| Crystal | Eg (eV) |
|---|---|
| Pb₃Sb₈S₁₅ | 1.6 |
| Ta₃Pb | 0 |
| CsPbBr0.9Cl2.1 | 2.72 |
| PbFe0.5Nb0.5O3 | 2.67 |
| Pb0.88Ge0.12Se | 0.28 |
| KPb₂Cl₅ | 4.79 |